compound, source, sublimation enthalpy [kJ/mol]
"HCO2 (P21/c, for a mole of oxalic acid molecules, at 318 K)", experimental, 93.3